composition	value (measured) [1e-5 1/kbar]
Si2N2O (Cmc21, powder): Linear compressibility along b (the 5.45 A axis of Cmc21), -(1/b) db/dP, averaged over hydrostatic pressures from 0 to 23 kbar; positive means the axis shortens (uncertainty 2 in the same unit)	34